Measured properties

La0.9Ca0.1GaO2.95 (Pnma, 94% dense) by measurement -> unit cell a = 5.48 Å, b = 7.76 Å, c = 5.51 Å
FeGe(OH)6 (P42/n, tetragonal stottite, 300 K) by measurement -> unit cell a = 7.55 Å, c = 7.47 Å
Po (R-3m) by measurement -> unit cell a = 5.08 Å, c = 4.92 Å, 36.6 Å³ per atom
V0.2Nb1.8SC (P63/mmc, 293 K) by measurement -> unit cell a = 3.29 Å, c = 11.5 Å